Values from experiment

formula, source, spin orbit splitting [eV]
HgTe (F-43m), experimental, 0.91